Table 7. Band gap of some solids
Material	$E_g$ (eV)
YN	1.5
YZnAsO	1.9
YZn	0
YNiGe3	0
Pt2Y3	0
YVO4	3.7